Table 8. Band gap of some solids
Material	Eg (eV)
Sr2Ni0.6Zn0.4TeO6	3.8
Cs2ZnGe3Se8	2.31
ZnAs2	0.92
Zn0.12Mn0.88Ga2Se4	2.65
CsZn0.25W1.75O6	3.5
Zn0.24Ga0.76N0.76O0.24	2.78
ZnSe0.91Te0.09	2.42
ZnAs	0.9
Ru2YZn20	0
ZnCN2	4.32